| Compound | $E_g$ (eV) |
|---|---|
| Y₄AlSiNO₈ | 4.56 |
| copper(I) azide (CuN₃) | 4.17 |
| lithium gallium nitride | 4.15 |
| trilithium nitride (Li₃N) | 2.2 |
| magnesium tin nitride (MgSnN₂) | 2.3 |
| Ca₂ZnN₂ | 1.6 |
| Al₅C₃N | 2.2 |
| Ga0.999Eu0.001N | 3.39 |
| RbTaN₂ | 2.5 |
| C₂₀H₆F₁₂N₂S₂ | 2.91 |